The energy gap is 0.59 eV for Ge0.914Sn0.086, 0 eV for Y2AlGe3, 5.5 eV for Ca2Ge7O16, 0.79 eV for Mg2Ge0.2Si0.8, 1.39 eV for Ag8GeS6, 0 eV for UGe3, 2.11 eV for Cu0.735Ga0.71Ge0.285S2, 0 eV for Yb3In3Ge2Au, 0.35 eV for GePb4Se5 and 0 eV for Ge5Ir3Y2.